Laboratory data

## Lu2O3 (Ia-3, powder): Photon energy that creates an exciton bound to an F+ centre (oxygen vacancy holding one electron) in Eu-doped Lu2O3; an absolute excitation energy, not a binding energy
Experimental results
value: 5.36 eV